[lab-measured] NiO (Fm-3m, nanostructure): Shift of the (111) and (200) X-ray diffraction peaks of NiO on doping with Cr at a nominal Cr:Ni molar ratio of 5:100, relative to undoped NiO; positive means a shift to higher angle, so the lattice contracts slightly: value = 0.06 degrees 2-theta
[lab-measured] TiO2 (I41/amd, film): Shift of the anatase (101) X-ray peak to lower 2-theta on Lu doping (25.142 deg against 25.281 deg for standard undoped anatase; positive means a lower angle, so a wider (101) spacing), for a nominal Lu content of roughly 4% of the cations, as worked out from the recipe: value = 0.139 degrees 2-theta